Some typical values of the band-gap energy are 0.94 eV for CuIn₅Te₈ and 1.93 eV for Hg₃Te₂I₂.